Measured properties

formula, source, refractive index
"CaMoO4 (I41/a, at 2000 nm, along c)", lab-measured, 1.9457
"SiO2 (C2/c, at 589 nm, greatest principal value)", lab-measured, 1.599
"Al0.219Ga0.781As (F-43m, at 1550 nm, zinc blende, 293 K)", lab-measured, 3.283
"RbCdCl3 (Pnma, powder, at 589 nm, least principal value)", lab-measured, 1.694
"TeO2 (P41212, at 639 nm, alpha-TeO2 (paratellurite), along c)", lab-measured, 2.4088
"Al0.234Ga0.766N (P63mc, film, at 1064 nm, in the basal plane)", lab-measured, 2.244
"K0.94Ca0.02Na0.01Cu2.03Zn0.02Fe0.01S2.05O10H2.59 (C2/m, at 589 nm, middle principal value)", lab-measured, 1.65
"MgO2H2 (P-3m1, at 589 nm, in the basal plane)", lab-measured, 1.559
"LiClO7H6 (P63mc, powder, at 589 nm, along c)", lab-measured, 1.447
"NH4ClO4 (Pnma, powder, at 589 nm, greatest principal value)", lab-measured, 1.487
"NaAlH2CO5 (Imma, at 589 nm, least principal value)", lab-measured, 1.466
"Tl2Cd2S3O12 (P213, powder, at 589 nm)", lab-measured, 1.73
"Al2SiO5 (Pnnm, at 589 nm, least principal value)", lab-measured, 1.632
"Pb0.591Cd0.277Sr0.132F2 (Fm-3m, at 632.8 nm, 293 K)", lab-measured, 1.6963
"Mg3N2 (Ia-3, film, at 886 nm)", lab-measured, 2.3
"NaMnF3 (Pnma, powder, at 589 nm)", lab-measured, 1.425
"ZnCO3 (R-3c, at 589 nm, in the basal plane)", lab-measured, 1.848
"NaClO4 (Cmcm, powder, at 589 nm, middle principal value)", lab-measured, 1.461
"CaAl2(SiO4)2 (P-1, at 589 nm, middle principal value)", lab-measured, 1.584
"NaBF4 (Cmcm, at 589 nm, greatest principal value)", lab-measured, 1.3068
"Ga5CuSe8 (P-42m, polycrystal, at 1550 nm, 295 K)", lab-measured, 2.67
"PbSO4 (Pnma, at 589 nm, least principal value)", lab-measured, 1.877
"K2SO4 (Pnma, at 632.8 nm, least principal value)", lab-measured, 1.4922
"KI (Fm-3m, at 1770 nm, 311 K)", lab-measured, 1.6313
"SiO2 (P3121, powder, at 589 nm, along c)", lab-measured, 1.553
"ZnWO4 (P2/c, at 2000 nm, middle principal value)", lab-measured, 2.1182
"BN (P63/mmc, at 589 nm, along c)", lab-measured, 1.5364
"Ga4Se3S (P-6m2, in the basal plane, 300 K)", lab-measured, 2.78
"MoTe2 (P63/mmc, at 1550 nm, 2H, along c)", lab-measured, 3.3
"K0.9Na0.94Mg1.97Fe0.09Mn0.01Ti0.01Si3.98Al0.02O10F2 (C2/m, at 589 nm, least principal value)", lab-measured, 1.526
"Al0.234Ga0.766N (P63mc, film, at 1064 nm, along c)", lab-measured, 2.279
"Ag3AsS3 (R3c, at 1709 nm, along c)", lab-measured, 2.5423